Measured properties

compound	unit cell (lab-measured)
CeSi2Pt (Cmcm)	a = 4.288 Å, b = 16.718 Å, c = 4.238 Å, 18.99 Å³ per atom